Band-gap energy
- LiBa2InS4: 3.05 eV
- Ba1.812H2.618Br: 3.1 eV